Values from experiment

formula	unit cell (experimental)
Nb2AsB0.2C0.8 (P63/mmc, 293 K)	a = 3.33 Å, c = 11.93 Å
Tm3Sb (P42/n, 273 K)	a = 12.23 Å, c = 5.99 Å, 28.0 Å³ per atom
CoNiH12C4N4O6 (Pnma, 293 K)	a = 12.18 Å, b = 13.88 Å, c = 7.14 Å, 10.8 Å³ per atom
PtF5 (P21/c, 293 K)	14.0 Å³ per atom
LaCuSO (P4/nmm)	a = 3.99 Å, c = 8.52 Å
C4H4N9O4 (P-1, 85 K)	10.3 Å³ per atom
RbGdH2S2O9 (P21/c)	13.0 Å³ per atom
H4SNO4 (P21/c, 153 K)	9.4 Å³ per atom
KAuCl4 (Pc)	28.1 Å³ per atom
NHS (Pnma)	a = 7.85 Å, b = 12.17 Å, c = 6.69 Å, 13.3 Å³ per atom
YbMgSn (P-62m, powder)	a = 7.64 Å, c = 4.7 Å
Sr3Ir4Sn13 (I-43d, cubic I' phase (low temperature superstructure))	a = 19.59 Å
HfGeO4 (I41/a)	a = 4.86 Å, c = 10.5 Å, 10.3 Å³ per atom
NdAu3Al7 (R-3c, 295 K)	a = 8.09 Å
KThN5O17 (P21/c, 110 K)	13.8 Å³ per atom
Rb2NaTmCl6 (P4/nbm)	a = 10.53 Å, c = 10.6 Å, 29.4 Å³ per atom